Silver(II) fluoride is known to have a band gap of around 2.2 eV.

K3AgSn3Se8 is a semiconductor whose band gap is 1.8 eV.

AgBi(PS3)2 possesses a band gap of 1.7 eV.

The valence and conduction bands of Ag8GeTe6 are separated by about 0.43 eV.

Take the band gap of silver periodate to be around 1.69 eV.

The band gap of Ag2CdGeS4 is 2.32 eV.